{"formula": "Fe (Fm-3m, 295 K): Change in the room-temperature cubic lattice constant of austenite (fcc Fe) per wt% of substitutional Ni; negative means Ni shrinks the lattice. It is the Ni coefficient of Dyson and Holmes's empirical equation for alloyed austenite in steels, not a measurement on binary Fe-Ni", "source": "experimental", "value [A per wt% Ni]": -0.0002}